Zn2InGaO5
Bandgap: 3.23 eV

SrCu2O2
Bandgap: 3.3 eV